The accepted value for the energy gap of NH4Zn2BO3Cl2 is about 6.53 eV. How wide is the energy gap in CrCl3? It's 3.0 eV. Ba2B5O9Cl is an insulator with an energy gap of around 6.56 eV. It takes about 8.29 eV to lift an electron across the energy gap of RbCl.